Values from experiment

| compound | unit cell, measured |
|---|---|
| NbTe2 (P-3m1, monolayer, 1T, undistorted 1 x 1 cell) | a = 3.64 Å |
| FeCl2C8H8N4 (I4122, powder, tetragonal chiral, 10 K) | a = 7.429 Å, c = 20.364 Å |